Laboratory data

| compound | unit cell, experimental |
|---|---|
| K4Sn9 (P21/c, 293 K) | 37.56 Å³ per atom |
| Cu2GeO4 (I41/amd, powder, 50 K) | a = 5.594 Å, c = 9.362 Å |
| C10H10Cl4N2Ta (C2/m, 295 K) | 12.64 Å³ per atom |
| C (P63/mmc, polycrystal) | a = 2.518 Å, c = 4.178 Å |